Table 9. Band gap of some solids
Material	Eg (eV)
HgMg	0
CaHg	0
K₂HgSnSe₄	2.01
Hg₅In₂Te₈	0.7
dimercury diiodide (HgI)	2.37
TlHgCl₃	2.74
mercury chromium selenide	0.84
HgSb₄S₈	1.68
Hg₃NbF₆	0
Li₂HgSnSe₄	1.93